| Crystal | Eg (eV) |
|---|---|
| LaMgZn2 | 0 |
| YZn | 0 |
| ZnPS3 | 3.4 |
| ZnGeP2 | 2.2 |